For CeAlPd, the bandgap is zero. The valence and conduction bands of Ag2GeTe3 are separated by approximately 0.25 eV. Ag2SO3 possesses a bandgap of 3.31 eV. Ag2Nb4O11 (Eg = 3.1 eV) is a wide-gap material.